Forbidden gap
- Be3Al2Si6O18: 8.9 eV
- BeSe: 4.2 eV
- BeTe: 2.8 eV
- PuBe13: 0 eV
- Nb2Be17: 0 eV
- Be22Tc: 0 eV